{"formula": "CaRhO3 (Pnma, from the heat capacity)", "source": "lab-measured", "Debye temperature [K]": 530}
{"formula": "Ni (Fm-3m)", "source": "lab-measured", "Debye temperature [K]": 477}